LaTa3O9 is a wide-gap material whose band gap is 3.87 eV.

Another example is Pb0.67La0.22TiO3, with a band gap of 3.26 eV.

The band gap of LaPt4Ge12 is 0 eV, as it is metallic.

LaZn is a metal (Eg = 0 eV).

What is the band gap of LaAl2Ge2? It has none, as it is a metal.

What is the band gap of La3InO? It has none, as it is a metal.

For LaB4, the band gap is zero.

How wide is the band gap in AgLa3GeS7? It's about 2.5 eV.

The band gap of LaMg is 0 eV, as it is metallic.

LaAg has a band gap of 0 eV. It is a metal.